PtS₂
Gap: 0.95 eV

Ce₃Pt₃Sb₄
Gap: 0.08 eV

Cs₂PtCl₆
Gap: 2.16 eV

ThPt₂
Gap: 0 eV